{"formula": "ZrO2 (P42/nmc, powder): Approximate solubility limit of vanadium, as V4+ replacing Zr4+ on the eight-coordinated site, in metastable tetragonal ZrO2 crystallised from gels near 450 degC (mol% vanadium)", "source": "experimental", "value [mol% V]": 5}